Eg(BiGaTeO6) = 3.49 eV. Ca4Bi6O13 is a semiconductor. Its energy gap is 2.82 eV. Bismuth germanate is known to have an energy gap of approximately 4.1 eV. BiPd has an energy gap of 0 eV. It is a metal. Dibismuth tritelluride (Eg = 0.15 eV) is a narrow-gap material. For Cs3Bi1.2Sb0.8Br9, Eg = 2.47 eV. Bismuthyl chloride is a wide-gap material. Its energy gap is 3.22 eV. CoBi has an energy gap of 0 eV. It is a metal. Another example is yttrium palladium bismuthide, with an energy gap of about 0.1 eV. KBi3S5 is characterized by an energy gap of 1.26 eV.